For UAsTe, the gap is zero.

It takes 2.4 eV to lift an electron across the gap of KAgTeS3.

Manganese orthotellurate (E_g = 2.6 eV) is a semiconductor.

Bismuth tellurobromide (BiTeBr) possesses a gap of about 0.62 eV.

The conduction band of Cs2ZnGe3Te8 lies 1.07 eV above its valence band.

Ag8GeTe6 has a 0.43 eV gap.